Ytterbium nickel borocarbide is a metallic conductor, and has no band gap. CeNi2 has a band gap of 0 eV. It is a metal. How wide is the band gap in YNMO? It's 1.68 eV. Nickel has no band gap: it is a metal. Dinickel phosphide (Ni2P) is a metal (E_g = 0 eV). The band gap of CoNi2S4 is 0 eV, as it is metallic.